Values from experiment

formula	mean speed of sound (experimental) [km/s]
Cu2.91Ag0.09SbSe4 (I-42m, 97.8% dense, 295 K)	2.193